{"formula": "Cr2B (I4/mcm)", "source": "lab-measured", "unit cell": "a = 5.185 Å, c = 4.316 Å, 9.67 Å³ per atom"}
{"formula": "Hf5Ga3 (P63/mcm)", "source": "lab-measured", "unit cell": "a = 7.962 Å, c = 5.677 Å, 19.48 Å³ per atom"}
{"formula": "Eu2SnS4 (Pnma)", "source": "lab-measured", "unit cell": "a = 11.187 Å, b = 8.768 Å, c = 7.538 Å, 26.41 Å³ per atom"}
{"formula": "SiC4N8H14S2F6 (P-1, 100 K)", "source": "lab-measured", "unit cell": "9.86 Å³ per atom"}
{"formula": "Ce3InO (Pm-3m, powder)", "source": "lab-measured", "unit cell": "a = 4.997 Å"}
{"formula": "TeI (P-1)", "source": "lab-measured", "unit cell": "38.50 Å³ per atom"}
{"formula": "Fe3O4 (P2/m)", "source": "lab-measured", "unit cell": "10.55 Å³ per atom"}
{"formula": "Er4CdNi (F-43m, powder)", "source": "lab-measured", "unit cell": "a = 13.333 Å"}
{"formula": "CaAg (Cmcm)", "source": "lab-measured", "unit cell": "a = 4.052 Å, b = 11.447 Å, c = 4.644 Å"}
{"formula": "Cs2NaDyCl6 (Fm-3m, powder)", "source": "lab-measured", "unit cell": "a = 10.743 Å"}
{"formula": "C7H6ClNO5 (P-1, 118 K)", "source": "lab-measured", "unit cell": "10.83 Å³ per atom"}
{"formula": "Ca3Al2Si2 (Immm)", "source": "lab-measured", "unit cell": "a = 4 Å, b = 4.576 Å, c = 18.24 Å, 23.85 Å³ per atom"}
{"formula": "C9H6I5N2S4 (P-1, 200 K)", "source": "lab-measured", "unit cell": "19.23 Å³ per atom"}
{"formula": "Co3Sn0.9In1.1S2 (R-3m)", "source": "lab-measured", "unit cell": "a = 5.314 Å, c = 13.493 Å"}
{"formula": "GeS (Pnma, 295 K)", "source": "lab-measured", "unit cell": "a = 10.47 Å, b = 3.64 Å, c = 4.3 Å"}
{"formula": "NbFeF6 (P-1)", "source": "lab-measured", "unit cell": "14.52 Å³ per atom"}
{"formula": "HC (Pbca, 150 K)", "source": "lab-measured", "unit cell": "a = 6.914 Å, b = 7.476 Å, c = 9.563 Å, 10.30 Å³ per atom"}
{"formula": "BaH2C2O5 (C2/m, 293 K)", "source": "lab-measured", "unit cell": "11.55 Å³ per atom"}
{"formula": "NHS (Pnma)", "source": "lab-measured", "unit cell": "a = 7.988 Å, b = 12.244 Å, c = 6.743 Å, 13.74 Å³ per atom"}
{"formula": "CrSe2 (P-3m1, monolayer, 1T (octahedral) monolayer)", "source": "lab-measured", "unit cell": "a = 3.4 Å"}
{"formula": "InCuS2 (P-4m2)", "source": "lab-measured", "unit cell": "a = 3.932 Å, c = 5.498 Å"}
{"formula": "NaSi2H3O6 (Fdd2)", "source": "lab-measured", "unit cell": "a = 15.979 Å, b = 18.25 Å, c = 7.169 Å, 10.89 Å³ per atom"}
{"formula": "Y3CoGaS7 (P63, powder)", "source": "lab-measured", "unit cell": "c = 6.083 Å"}
{"formula": "Na2CuF4 (P21/c)", "source": "lab-measured", "unit cell": "12.26 Å³ per atom"}
{"formula": "CuH6C6S2O2 (P21/c, 100 K)", "source": "lab-measured", "unit cell": "11.95 Å³ per atom"}
{"formula": "C10H18CdN4O8 (P-1, 293 K)", "source": "lab-measured", "unit cell": "9.24 Å³ per atom"}
{"formula": "TbH10C6O11 (P21/c, 296 K)", "source": "lab-measured", "unit cell": "9.36 Å³ per atom"}
{"formula": "SrRh2B2 (Fddd)", "source": "lab-measured", "unit cell": "b = 9.399 Å"}
{"formula": "Ti3AlC2 (P63/mmc, powder)", "source": "lab-measured", "unit cell": "a = 3.084 Å, c = 18.63 Å"}
{"formula": "K2AlSO4F3 (Pbcn)", "source": "lab-measured", "unit cell": "a = 10.81 Å, b = 8.336 Å, c = 6.822 Å, 13.97 Å³ per atom"}
{"formula": "TlAgTe (Pnma)", "source": "lab-measured", "unit cell": "a = 8.775 Å, b = 4.867 Å, c = 7.763 Å, 27.63 Å³ per atom"}
{"formula": "YbTe (Fm-3m)", "source": "lab-measured", "unit cell": "a = 6.37 Å, 32.31 Å³ per atom"}